LaIrP has a bandgap of 0 eV. It is a metal. La3InO is a metal (Eg = 0 eV). La5Ge3 is a metal (Eg = 0 eV). La3Rh4Sn13 has no bandgap: it is a metal. Consider La2S3, which has a bandgap of around 2.8 eV. La3Sn5 is metallic, so its bandgap is 0 eV.